Laboratory data

Measurements on CeCuGa3 (I4/mmm) yield a unit cell of a = 4.273 Å, c = 10.44 Å.
Measurements on GdS2 (P21/c) yield a unit cell of a = 7.926 Å.
Measurements on Nd2Zr1.95Ti0.05O7 (Fd-3m, pyrochlore, 300 K) yield a unit cell of a = 10.67 Å.
Measurements on Ti1.034Fe0.877Mn0.09H2.0 (Cmmm) yield a unit cell of b = 7.056 Å.
By experiment, one obtains for C8H9NO6 (Pc, 298 K) a unit cell of 9.46 Å³ per atom.
By experiment, one obtains for PdCoO2 (R-3m, powder, delafossite 3R, hexagonal setting) a unit cell of a = 2.831 Å, c = 17.746 Å.
By experiment, one obtains for C7H6ClFN2S (P-1, 100 K) a unit cell of 11.74 Å³ per atom.
By experiment, one obtains for Gd2O2S (P-3m1, powder) a unit cell of a = 3.852 Å.
By experiment, one obtains for SmRhIn5 (P4/mmm) a unit cell of a = 4.614 Å, c = 7.459 Å.
By experiment, one obtains for C7H5BrNO (P-1, 297 K) a unit cell of 11.59 Å³ per atom.
By experiment, one obtains for C4H10PO5N3 (P-1, 293 K) a unit cell of 9.71 Å³ per atom.
By experiment, one obtains for KMgSb (P4/nmm) a unit cell of a = 4.812 Å, c = 8.202 Å, 31.65 Å³ per atom.
Measurements on MgC2O4N8H10 (P21/c, 173 K) yield a unit cell of 9.19 Å³ per atom.
Measurements on C9H10N4O (P-1, 293 K) yield a unit cell of 10.15 Å³ per atom.
Measurements on BiOCl (P4/nmm, powder) yield a unit cell of a = 3.886 Å.
Measurements on CaNiBP2H3O10 (C2/c, 295 K) yield a unit cell of 9.76 Å³ per atom.
Measurements on NaTiO2 (R-3m, powder) yield a unit cell of a = 3.037 Å, c = 16.26 Å.
Measurements on PbH4C4O6 (P212121, 296 K) yield a unit cell of a = 7.989 Å, b = 8.343 Å, c = 8.841 Å, 9.82 Å³ per atom.
Measurements on C9H10ClFO2S (P-1, 298 K) yield a unit cell of 10.88 Å³ per atom.
By experiment, one obtains for C14H18CoN2O5 (P1, 190 K) a unit cell of 11.32 Å³ per atom.
Measurements on TlFe3H6S2O14 (R32, 183 K) yield a unit cell of a = 7.323 Å, c = 17.61 Å, 10.48 Å³ per atom.
Measurements on UCo2Si2 (I4/mmm) yield a unit cell of a = 3.908 Å.
By experiment, one obtains for Ti5Al2C3 (R-3m, powder) a unit cell of a = 3.064 Å, c = 48.23 Å.
By experiment, one obtains for Zr0.9264Y0.0573Sn0.0163O1.971 (P42/nmc) a unit cell of c = 5.165 Å.
By experiment, one obtains for CaCu3Ge4O12 (Im-3, powder, 295 K) a unit cell of a = 7.209 Å.
Measurements on BaFe2As2 (Fmmm, powder, orthorhombic antiferromagnetic, 5 K) yield a unit cell of a = 5.616 Å, b = 5.571 Å, c = 12.943 Å.
Measurements on MgSiO3 (Pbca) yield a unit cell of a = 5.179 Å, b = 18.216 Å, c = 8.813 Å, 10.39 Å³ per atom.
By experiment, one obtains for AgBi2S3Cl (P21/m) a unit cell of 23.39 Å³ per atom.
Measurements on Ta2Te3 (C2/m, powder) yield a unit cell of b = 3.5 Å, c = 12.237 Å.
By experiment, one obtains for Co2FeGa (Fm-3m, powder) a unit cell of a = 5.751 Å.
Measurements on AlOs (Pm-3m) yield a unit cell of a = 3.001 Å.
By experiment, one obtains for Er2Pt2O7 (Fd-3m, powder) a unit cell of a = 10.145 Å.